The accepted value for the band gap of NbO2 is 0.88 eV.

BaNb2O6 is a wide-gap material whose band gap is approximately 3.77 eV.

NbC is a metal (Eg = 0 eV).

The band gap of Nb3Pt is 0 eV, as it is metallic.

LiNb0.25Ta0.75O3 possesses a band gap of around 4.18 eV.

Co2Nb is a metallic conductor, and has no band gap.